CsPb2Cl0.93Br4.07
Band gap: 3.88 eV

Gd2CCl2
Band gap: 0.39 eV